Ti(SnO2)2
Band gap: 1.5 eV

ZrSnS3
Band gap: 1.16 eV

K2Sn2S8
Band gap: 2.16 eV

LiSn
Band gap: 0 eV

Sn2SbS1.5Se0.5I3
Band gap: 1.55 eV

USnAu
Band gap: 0 eV

KBa2SnS4Cl
Band gap: 2.3 eV

Sn3PO4F3
Band gap: 4.31 eV

La3Rh4Sn13
Band gap: 0 eV

Pb0.93Sn0.07Te
Band gap: 0.16 eV